The accepted value for the band gap of GeS0.46Se0.54 is 1.36 eV.

Li0.2Zn0.8Ge1.2Ga0.8N3 is a wide-gap material. Its band gap is 3.16 eV.